The bandgap is 5.3 eV for InBO₃, 0 eV for UB₄, 0 eV for ScB₂, 0 eV for YB₂Ru₃, 0 eV for HfB, 4.28 eV for BiB₂O₄(OH), 0 eV for YCo₃B₂, 6.56 eV for Ba₂B₅O₉Cl, 0 eV for Pd₅B₂ and 0 eV for Rh₇B₃.